Reported measurements

As measured, Al0.94Sc0.06N (P63mc, in the basal plane, 298 to 673 K) is found to have a linear thermal expansion coefficient of 4.7 10⁻⁶/K. As measured, DyVO4 (I41/amd, powder, 303 to 1173 K) is found to have a linear thermal expansion coefficient of 5.89 10⁻⁶/K.